ZrNi₂Al has no band gap: it is a metal.

AlF₃ is an insulator with a band gap of 11.0 eV.

LuNiAl has no band gap: it is a metal.

For Zr₄Al₃, the band gap is zero.

URu₂Al₁₀ is metallic, so its band gap is 0 eV.

YbFe₂Al₁₀ has a band gap of 0 eV. It is a metal.

UAl₃Ni₂ has no band gap: it is a metal.

Yb₂AlSi₂ is a metal (E_g = 0 eV).

Au₅Al₂ has no band gap: it is a metal.

The accepted value for the band gap of Y₃Al₅O₁₂ is approximately 6.5 eV.